For GdCo9Si4, the band gap is zero. The valence and conduction bands of gadolinium sesquichloride are separated by about 0.85 eV. Gadolinium sesquisulfide exhibits a band gap of about 2.55 eV. It takes 2.25 eV to lift an electron across the band gap of BiGdO3. How wide is the band gap in Gd2Ti2S2O5? It's 1.88 eV. The valence and conduction bands of CsCdGdSe3 are separated by 2.6 eV. Gd2SeO2 is a wide-gap material with a band gap of around 3.6 eV. For GdPdBi, the band gap is about 0.08 eV. LaGdCuO4 (E_g = 1.8 eV) is a semiconductor. What is the band gap of BaGdCuSe3? It is 1.96 eV.